KYbSiS4 has a wider band gap (2.34 eV) than KSbS2 (1.67 eV).